Experimental results

| formula | unit cell, experimental |
|---|---|
| MnPt (P4/mmm) | a = 2.827 Å, c = 3.669 Å, 14.66 Å³ per atom |
| K2MnS2 (Ibam) | a = 6.932 Å, b = 12.636 Å, c = 6.179 Å, 27.06 Å³ per atom |